Band gap
- LaRu₄P₁₂: 0 eV
- Mo₄Ru₂Se₈: 1.3 eV
- RuGa₂: 0.42 eV
- RuTe₂: 0.25 eV
- Ru₂Th: 0 eV
- Nb₂Ru₃: 0 eV
- LaRu₂: 0 eV
- Ru: 0 eV
- RuS1.92: 1.29 eV
- B₂Ru₃Th: 0 eV